LaVO4 (P21/c, powder): Highest nominal Ca fraction x at which sol-gel La1-xCaxVO4 powder was reported to keep the monoclinic (monazite) LaVO4 structure, by X-ray diffraction, in a series reaching x = 0.2 by measurement -> value 0.1 Ca fraction x of La sites